Laboratory data

[lab-measured] Mn2In2O7 (Fd-3m, powder): Ferromagnetic Curie temperature of pyrochlore In2Mn2O7: spontaneous magnetization (parallel Mn spins) appears on cooling below about this temperature: value = 121 K